Reported measurements

Q: What Debye temperature has been measured for BaSn5 (P6/mmm, hexagonal, AlB2-derived variant, calorimetric)?
A: 182.5 K.

Task: give the experimental result for Nb2SnC (P63/mmc, calorimetric).
Answer: Debye temperature 380 K